Band gap
- indium antimonide: 0.17 eV
- cadmium antimonide (CdSb): 0.45 eV
- Cu2.95SbSe4: 0.29 eV
- antimony(III) sulfide: 1.7 eV